| Crystal | Energy gap (eV) |
|---|---|
| aluminum hydride (AlH3) | 3.72 |
| lanthanum dihydride (LaH2) | 0 |
| C8H22N2OBi2I8 | 1.91 |
| Cs4HgSe4HO0.5 | 1.7 |
| InOOH | 3.7 |
| C7H8N2O2 | 2.49 |
| lanthanum(III) hydride | 1.87 |
| hafnium disulfide | 1.96 |
| Pd2HfAl | 0 |
| HfNi2Sn | 0 |